ZrTiO4 (Pbcn, along a, 298 to 873 K) was studied experimentally, and its linear thermal expansion coefficient equals 8.1 10⁻⁶/K.
V (Im-3m, 298 K) was studied experimentally, and its linear thermal expansion coefficient equals 8.4 10⁻⁶/K.
Po (Pm-3m, 298 K) was studied experimentally, and its linear thermal expansion coefficient equals 24 10⁻⁶/K.
V2Cu2O7 (C2/c, along b, 295 to 848 K) was studied experimentally, and its linear thermal expansion coefficient equals 16 10⁻⁶/K.
Mg3Sb2 (P-3m1, powder, trigonal, CaAl2Si2-type, in the basal plane, 299 to 770 K) was studied experimentally, and its linear thermal expansion coefficient equals 19 10⁻⁶/K.
Hf3SnO8 (Pbcn, 303 to 1073 K) was studied experimentally, and its linear thermal expansion coefficient equals 4 10⁻⁶/K.
As measured, InP (F-43m, 300 K) is found to have a linear thermal expansion coefficient of 4.6 10⁻⁶/K.
Si3N4 (P31c, powder, along c, 293 to 1273 K) was studied experimentally, and its linear thermal expansion coefficient equals 3.1 10⁻⁶/K.
As measured, Be2PN3 (Cmc21, powder, along c, 323 to 1173 K) is found to have a linear thermal expansion coefficient of 5.5 10⁻⁶/K.
As measured, MoSi2 (I4/mmm, polycrystal, 295 to 473 K) is found to have a linear thermal expansion coefficient of 7.4 10⁻⁶/K.
As measured, Ba2YNbO6 (Fm-3m, powder, 273 K) is found to have a linear thermal expansion coefficient of 7.6 10⁻⁶/K.
Mg2SiO4 (Fd-3m, powder, 293 to 973 K) was studied experimentally, and its linear thermal expansion coefficient equals 10 10⁻⁶/K.
As measured, Bi2O2Se (I4/mmm, along c, 298 to 398 K) is found to have a linear thermal expansion coefficient of 28 10⁻⁶/K.
As measured, NiTiSn (F-43m, powder, cubic half-Heusler, 295 K) is found to have a linear thermal expansion coefficient of 10 10⁻⁶/K.
As measured, Ti2AlC (P63/mmc, polycrystal, 298 to 1573 K) is found to have a linear thermal expansion coefficient of 8.2 10⁻⁶/K.
As measured, Ca4.88Fe0.01Na0.08Ce0.01P3.01O12F0.09Cl0.91 (P63/m, along c, 295 to 1173 K) is found to have a linear thermal expansion coefficient of 19 10⁻⁶/K.
BaWO4 (I41/a, along c, 303.15 to 1423.15 K) was studied experimentally, and its linear thermal expansion coefficient equals 35 10⁻⁶/K.
Mg1.98Ag0.02ZnSb2 (P-3m1, 300 to 700 K) was studied experimentally, and its linear thermal expansion coefficient equals 22 10⁻⁶/K.
As measured, Y3GaO6 (Cmc21, polycrystal, 69.98% dense, 295 to 1273 K) is found to have a linear thermal expansion coefficient of 11 10⁻⁶/K.
As measured, ScF3 (Pm-3m, powder, cubic ReO3-type, 295 to 800 K) is found to have a linear thermal expansion coefficient of -3.4 10⁻⁶/K.
As measured, SrTiO3 (Pm-3m, on heating from room temperature, by x-ray diffraction, on a single-crystal substrate) is found to have a linear thermal expansion coefficient of 9.9 10⁻⁶/K.
EuZn2P2 (P-3m1, powder, 300 K) was studied experimentally, and its linear thermal expansion coefficient equals 12 10⁻⁶/K.
Ca3Cr2(SiO4)3 (Ia-3d, polycrystal, 300 K) was studied experimentally, and its linear thermal expansion coefficient equals 7.9 10⁻⁶/K.
CuCl (F-43m, 300 K) was studied experimentally, and its linear thermal expansion coefficient equals 12 10⁻⁶/K.
FeWO4 (P2/c, powder, 298 K) was studied experimentally, and its linear thermal expansion coefficient equals 8.8 10⁻⁶/K.
As measured, TiC0.9N0.1 (Fm-3m, 298 to 1273 K) is found to have a linear thermal expansion coefficient of 8.1 10⁻⁶/K.
As measured, AlNi3 (Pm-3m, 295 K) is found to have a linear thermal expansion coefficient of 12 10⁻⁶/K.
KY(WO4)2 (C2/c, powder, along b, 298 to 773 K) was studied experimentally, and its linear thermal expansion coefficient equals 1.9 10⁻⁶/K.
HfB2 (P6/mmm, polycrystal, in the basal plane, 298 to 1023 K) was studied experimentally, and its linear thermal expansion coefficient equals 6.4 10⁻⁶/K.
As measured, Gd2O3 (C2/m, along b, 293 to 1173 K) is found to have a linear thermal expansion coefficient of 15 10⁻⁶/K.
Mg2Ge (Fm-3m, 300 K) was studied experimentally, and its linear thermal expansion coefficient equals 15 10⁻⁶/K.
Bi2Se3 (R-3m, powder, along c, 270 K) was studied experimentally, and its linear thermal expansion coefficient equals 19 10⁻⁶/K.